ScTlS2 has a bandgap of around 1.51 eV.

Tl3SbS3 is characterized by a bandgap of 1.8 eV.

The conduction band of TlSbP2S6 lies approximately 2.34 eV above its valence band.

Tl4SiSe4 is a semiconductor whose bandgap is around 1.7 eV.